thorium nitride chloride (ThNCl)
Band gap: 3.79 eV

K2Cu2ThS4
Band gap: 2.17 eV